formula, source, value [1]
"MgO (Fm-3m): EPR g-factor of dilute V2+ (3d3, spin S = 3/2) on the octahedral Mg site of MgO; the ion's moment is g times S in Bohr magnetons", measured, 1.9803
"SiO2 (C2/c, coesite-I (monoclinic)): K', Birch-Murnaghan fit to coesite-I, II and III data", measured, 3.02
"ZnSe (F-43m, 295 K): Hydrostatic pressure derivative dc12/dP of the elastic constant c12 of zinc-blende ZnSe at 295 K, measured up to 0.6 GPa; positive means stiffening", measured, 4.93
"Zn(CN)2 (Pn-3m, powder, cubic, head-to-tail disordered cyanide, 200 K): B0' at zero pressure, third-order Birch-Murnaghan", measured, -8.1
"NaCl (Fm-3m): refractive index near 600 nm of the rock-salt phase compressed to 28.8 GPa (to 1%), against 1.5434 at 1 atm", measured, 1.699
"PbSe (Fm-3m, powder, rock salt, 298 K): K0 prime, third-order Birch-Murnaghan (abstract prints 5.4)", measured, 5.5
"CaS (Fm-3m): Pressure derivative of the bulk modulus of rock-salt CaS, B' = dB/dP at zero pressure (positive means it stiffens under compression), from the measured equation of state with B0 = 64 GPa", measured, 4.2
Pd (Fm-3m): Nearest-neighbour Warren-Cowley short-range order parameter of fcc Pd-Pt with 51 at.% Pt annealed at 873 K (zero is random; negative means Pd-Pt neighbours are preferred), measured, -0.1
"SiO2 (P42/mnm): Ordinary-ray refractive index in visible light of rutile-type SiO2 (stishovite), before the change to quartz, which lowers it. This is the index itself, not a difference; the handbook gives 1.799 to 1.800", measured, 1.799
"WB4 (P63/mmc, hexagonal hP10, 295 K): B0' from third-order Birch-Murnaghan fit", measured, 5.6
"NaAlSi (P4/nmm, powder, 295 K): Fractional coordinate z of Na (site 2c, Al plane at z = 0) at 0.25 GPa and room temperature (absolute value; lowest point of a compression run)", measured, 0.63275
"Pd (Fm-3m): Pressure derivative of the bulk modulus of fcc Pd, B0' = dB/dP at zero pressure (positive means stiffening), from a Vinet fit to pressure-volume data for static compression in neon (V0 = 58.678 A^3 per cell, B0 = 189.3 GPa)", measured, 5.473
"FeAs (Pnma, powder, orthorhombic MnP-type, 300 K): B0' from third-order Birch-Murnaghan fit to 25 GPa", measured, 5.7
Cd (P63/mmc): Axial ratio c/a that hcp Cd reaches at the highest compression studied (about 174 GPa); c/a falls continuously with pressure from 1.886 at ambient pressure, measured, 1.59
"AlH3 (R-3c): Pressure derivative of the bulk modulus, K0' = dK/dP (positive: stiffens under compression), of alpha-AlH3, from an equation-of-state fit to the measured cell volume against pressure", measured, 3.5
"EuPd3B0.32 (Pm-3m, powder, cubic, boron-filled Cu3Au type (perovskite-related), 300 K): B0' from Murnaghan-Birch equation of state fit", measured, 4.7
"KBe2BO3F2 (R-3c, at 400 nm, in the basal plane): Ordinary refractive index at 400 nm of the R32 polymorph of KBe2BO3F2 (the R32 phase's own value, not a change from R-3c)", measured, 1.492
"BaS (Fm-3m): Volume of rock-salt (B1) BaS compressed to 6.5 GPa, just before its transition to the CsCl structure, as a fraction of its zero-pressure volume (V/V0)", measured, 0.896
"CsPb2Cl5 (I4/mcm, powder): Pressure derivative of the bulk modulus, B' = dB/dP (uncertainty 2; positive means stiffening), from one third-order Birch-Murnaghan fit with B0 = 14 GPa of cell volume over the whole tetragonal range, to about 4.7 GPa (assigned I4/mcm to 1.27 GPa and I4/m above)", measured, 6
"TiO2 (P42/mnm, film): Low-frequency relative permittivity of a polycrystalline TiO2 film wholly in the anatase phase (0% rutile); the value itself, not a difference, and it rises as the film converts to rutile", measured, 40
"Ru (P63/mmc, powder): Axial ratio c/a (the ratio itself, not a change) of hcp Ru with 7.64 at.% of the Ru replaced by Pd (by chemical analysis), Pd-saturated at 1000 °C and quenched", measured, 1.5837
"P (Cmce, powder, A17 orthorhombic, 300 K): K0', third-order Birch-Murnaghan, 0-5 GPa", measured, 5.7
"FeSi (Pm-3m, powder, CsCl-type (B2), 300 K): K0', third-order Birch-Murnaghan fit excluding 13, 15 and 17 GPa data", measured, 4.2
"Ga2O3 (C2/m, film, 80 nm): Approximate ratio of the thermal conductivity of corundum (R-3c) α-Ga2O3 to that of monoclinic (C2/m) β-Ga2O3, for (-1010) α and (-201) β films both about 80 nm thick on sapphire (above 1 means the R-3c phase conducts better)", measured, 1.8